For Hg2Ta2O7, the band gap is 1.8 eV. The valence and conduction bands of CeSbSe2O are separated by 0.6 eV. Lithium ruthenate (Li2RuO3)'s band gap is approximately 0.11 eV. For GeO2 (rutile), the band gap is 4.68 eV.